For Bi12SnO20, the energy gap is 2.86 eV.

For bismuth oxyiodide, the energy gap is around 1.79 eV.

Y2O2Bi is a metal, with no energy gap.

Consider Bi2Te2Se, which has an energy gap of 0.3 eV.

Bismuth cobaltite exhibits an energy gap of 1.7 eV.

What is the energy gap of Cs3Bi2Br4.44I4.56? It is 2.13 eV.